Laboratory data

According to lab measurements, CsPbBr3 (Pnma, for ⁷⁹Br, the higher of two lines, at room temperature, by nuclear quadrupole resonance, on a powder, for Br) has an NQR frequency of 68 MHz.

According to lab measurements, CuS (Cmcm, for ⁶³Cu, at the site with the higher frequency, at 4.2 K, by nuclear quadrupole resonance, on a powder, for Cu) has an NQR frequency of 15 MHz.